AgY is metallic, so its band gap is 0 eV. Ag₃AuTe₂ (Eg = 0.58 eV) is a semiconductor. Ag₂SnTe₃'s band gap is around 0.08 eV. Ag₃Sb is a metallic conductor, and has no band gap.